formula	value (measured) [meV per % Be]
ZnSe (F-43m): Rise of the direct (Gamma-Gamma) band gap of Zn1-xBexSe per 1% of Zn replaced by Be, linear for x up to 0.60, at low temperature (positive means the gap widens)	23